SnP2S6 has a 2.3 eV bandgap.

Cs2SnI3Br3 and Ga2GeSnSe6 have bandgaps of 1.43 and 1.98 eV, respectively.

The valence and conduction bands of KBa2SnS4Cl are separated by 2.3 eV.